Ga2O3 (C2/m, 295 K): Pressure at which bulk monoclinic β-Ga2O3 begins to transform to corundum-type α-Ga2O3 on compression in nitrogen at ambient temperature (lower end of the reported 6.5–7 GPa; an observed onset, not the equilibrium pressure) | experimental | value 6.5 GPa
Na (Im-3m, bcc to fcc): bcc to fcc | experimental | value 65 GPa
Nb2AlC (P63/mmc, powder): Volume response of Nb2AlC to quasi-hydrostatic pressure, as the zero-pressure bulk modulus -V dP/dV from compression in a diamond anvil cell (positive means the cell shrinks under pressure) | experimental | value 209 GPa
LaAs (Fm-3m, powder): Pressure at which rock-salt LaAs transforms on compression to the tetragonal, distorted CsCl-type (P4/mmm) phase; approximate onset, positive is compression | experimental | value 20 GPa
Fe (Im-3m): Pressure at which bcc (alpha) iron starts to transform to hcp (epsilon) iron on increasing hydrostatic pressure | experimental | value 14.9 GPa
Tl (P63/mmc, powder, 295 K): Pressure at which hcp Tl transforms to fcc on compression at room temperature (reversible, with hysteresis under 2 GPa) | experimental | value 3.5 GPa
CeAlSi (I41md, tetragonal noncentrosymmetric I41md): ferromagnetic to paramagnetic transition | experimental | value 20 GPa
InP (F-43m, 295 K): Zero-pressure bulk modulus B0 = -V dP/dV of zinc-blende InP, from a Murnaghan fit to its volume against pressure up to 10.8 GPa at room temperature (with B0' = 4) | experimental | value 76 GPa
BaClF (P4/nmm, powder, along c, 295 K): Zero-pressure linear modulus of the c axis, Bc = -dP/dln(c) (positive: c shrinks under pressure), from a Murnaghan-type fit of c against pressure up to about 21 GPa at room temperature; uncertainty 15 GPa | experimental | value 139 GPa
(NH4)2PtI6 (C2/c, monoclinic C2/c): semiconductor to metal transition from sign change of dR/dT | experimental | value 14.2 GPa
InTe (Fm-3m): Pressure (approximate) at which rocksalt (B1) InTe transforms on compression, by a first-order transition, to the CsCl type (B2, Pm-3m); the CsCl type is the phase found above this pressure | experimental | value 15 GPa
Zr (P63/mmc, polycrystal): Hydrostatic pressure at which the hcp (alpha) to omega transition of cold-rolled Zr begins on loading (complete at 6.6 GPa, not reversed on release; an onset, not the equilibrium pressure) | experimental | value 5.4 GPa
Li2IrO3 (C2/m): Hydrostatic (not uniaxial) compressive pressure above which antiferromagnetic order is wholly lost at low temperature, through a first-order change to a nonmagnetic Ir-Ir dimerized phase that begins at 1.2 GPa | experimental | value 1.8 GPa
Si2Mo (I4/mmm, powder): Pressure up to which MoSi2 keeps its body-centred tetragonal C11b structure at room temperature. This is the highest pressure reached and no phase transition was seen, so it is a lower bound on any transition pressure, not a transition | experimental | value 41.1 GPa
BaF2 (Fm-3m): Bulk modulus of BaF2 after the change from fluorite to the hexagonal P63/mmc (Ni2In-type) phase, extrapolated to zero pressure (the phase's own value, not a difference; the source lists 56.9 GPa for fluorite BaF2) | experimental | value 56 GPa
CaMoO4 (I41/a, scheelite to fergusonite): scheelite (I4_1/a) to fergusonite (I2/a), on compression | experimental | value 15 GPa
Co (Fm-3m, 298 K): Elastic constant c11 of cobalt in the hcp structure (hexagonal axes) at 298 K; fcc cobalt has c11 = 225 GPa in cubic axes | experimental | value 307.1 GPa
Fe (Im-3m, 300 K): Adiabatic bulk modulus (Voigt average of measured single-crystal constants) of iron after the change from bcc to hcp (epsilon), under 33 GPa of pressure at 300 K; the value for the hcp phase itself, not a difference | experimental | value 343 GPa
AlHO2 (Pnma, powder): Pressure above which diaspore (Pnma) changes to delta-AlOOH (Pmn21/Pnnm type), as the 0 K intercept (+/- 4.9 GPa) of the linear fit to the measured equilibrium boundary, P = 12.2 GPa + 0.0027 GPa/K x T | experimental | value 12.2 GPa
ZrO2 (P21/c): Bulk modulus of ZrO2 once it is in the cubic fluorite structure instead of monoclinic P21/c (the cubic phase's own value, not a difference). From elastic constants measured on yttria-stabilized cubic single crystals, extrapolated to zero yttria | experimental | value 194 GPa
Cu2OSeO3 (P213, powder, monoclinic to triclinic, 300 K): monoclinic P2_1 to triclinic P1 on compression | experimental | value 11 GPa
Mo (Im-3m, powder, 300 K): Isothermal bulk modulus K0 = -V dP/dV at zero pressure, from a third-order Birch-Murnaghan fit to the volume of bcc Mo compressed to 80 GPa at 300 K (fitted with K0' = 3.6; positive means the volume shrinks under pressure) | experimental | value 273 GPa
InN (P63mc): Approximate pressure of the wurtzite-to-rocksalt transition of InN on compression, at which the mobility, resistivity, Hall coefficient and electron concentration change abruptly | experimental | value 11.5 GPa
Mn3(SiTe3)2 (P-31c, powder): Approximate pressure up to which Mn3Si2Te6 keeps its trigonal P-31c structure on compression, with c shrinking faster than a; above it the structure transforms, probably to monoclinic C2/c | experimental | value 14 GPa